| Material | Eg (eV) |
|---|---|
| Hg2GeTe4 | 0.4 |
| GeRh | 0 |
| EuCdGeS4 | 2.5 |
| germanium arsenide | 0.8 |
| Cu2CdGeS0.8Se3.2 | 1.45 |
| Cu1.97Zn0.98Ge0.09Si0.93Se4 | 2.04 |